For Cu₂ZnSiSe₄, Eg = 2.2 eV.

For FeZnMo₃O₈, Eg = 1.2 eV.

ZnSe exhibits a band gap of 2.7 eV.

Zn0.9Ga0.1N0.1O0.9 has a band gap of around 2.82 eV.

What is the band gap of MgZn? It has none, as it is a metal.

For Cu2.03Zn1.04Ge0.66Si0.31Se4, the band gap is around 1.47 eV.